Na₂GeSe₃ ($E_g$ = 2.6 eV) is a semiconductor.

What is the band gap of SrGe₃? It has none, as it is a metal.

UNi₂Ge₂ is a metal, with no band gap.

With a band gap of 1.28 eV, Ge₂SeS is a semiconductor.